Experimental results

formula, source, Néel temperature [K]
"Ba3CoSb2O9 (P63/mmc, roughly, by specific heat)", measured, 3.8